Table 4. Band gap of some solids
Material	Eg (eV)
CeNiIn₄	0
Ce₂TeO₂	2.1
Ce₅Si₃	0
CeNi	0
Ce₃In	0
CeRh	0
Ce₃Sb₄Au₃	0.07
Ce₂Re₃Si₅	0
Cu₂CeSe₃	0.22
CePtSi	0